| Crystal | Bandgap (eV) |
|---|---|
| GdCrO₃ | 3.21 |
| Gd₂SiO₅ | 5.95 |